Another example is lanthanum copper oxytelluride (LaCuOTe), with a bandgap of about 2.31 eV. For Cu3GdS3, the bandgap is around 1.62 eV. Another example is Cu3AsSe4 (I-42m), with a bandgap of 0.88 eV. Consider CuGaS1.5Se0.5, which has a bandgap of around 2.29 eV.